CsHgGdSe3's bandgap is 2.54 eV. SrHgGeSe4 has a 2.42 eV bandgap. Hg2Ta2O7 is a semiconductor. Its bandgap is about 1.8 eV. How wide is the bandgap in Hg3Se2Br2? It's approximately 2.22 eV. For Tl2HgGeSe4, Eg = 1.28 eV. TlHgCl3 (Eg = 2.74 eV) is a semiconductor.